It takes around 3.6 eV to lift an electron across the energy gap of mercuric bromide (HgBr2). What is the energy gap of triniobium octabromide (Nb3Br8)? It is 0.37 eV. What is the energy gap of CsSnCl2.7Br0.3? It is 2.71 eV. The energy gap of CsSn2Br5 is approximately 3.3 eV.